RbBiGeS4 is a semiconductor with a bandgap of around 2.23 eV.

GePb4Se5 possesses a bandgap of 0.35 eV.

Copper zinc germanium selenide (Cu2ZnGeSe4) exhibits a bandgap of 1.63 eV.

La3Pd4Ge4 is a metal (E_g = 0 eV).

The bandgap of Tl2CdGeSe4 is 1.71 eV.

What is the bandgap of Rb4GeP4S12? It is 3.0 eV.